H10C6N2O (P21/c, 298 K) was studied experimentally, and its unit cell equals 9.08 Å³ per atom. As measured, C3H5O5N5 (P-1, 173 K) is found to have a unit cell of 10.12 Å³ per atom. As measured, Sr2CrOsO6 (R-3, powder, 5 K) is found to have a unit cell of a = 5.52 Å, c = 13.44 Å. La2CuO4 (Cmce, powder, 295 K) was studied experimentally, and its unit cell equals b = 13.138 Å. HoGe2Pt (Immm) was studied experimentally, and its unit cell equals a = 4.292 Å, b = 8.702 Å, c = 16.172 Å, 18.88 Å³ per atom. Ca0.8Mg0.2CrSi4O10 (P4/ncc) was studied experimentally, and its unit cell equals a = 7.363 Å, c = 15.098 Å. As measured, SmRh3B2 (P6/mmm, hexagonal CeCo3B2-type, 293 K) is found to have a unit cell of a = 5.444 Å, c = 3.119 Å. Cu3Ag2Bi7Pb3S16 (P21/m) was studied experimentally, and its unit cell equals 23.32 Å³ per atom. In2PbS4 (Pnma) was studied experimentally, and its unit cell equals a = 11.686 Å, b = 3.853 Å, c = 13.763 Å, 22.13 Å³ per atom. RbTaGe3O9 (P-6c2) was studied experimentally, and its unit cell equals a = 7.041 Å, c = 10.116 Å, 15.51 Å³ per atom. As measured, La10Si8O3 (P6/mmm, 298 K) is found to have a unit cell of a = 10.975 Å, c = 4.68 Å, 23.25 Å³ per atom. As measured, EuH9C5N2O8 (C2, 293 K) is found to have a unit cell of 10.27 Å³ per atom.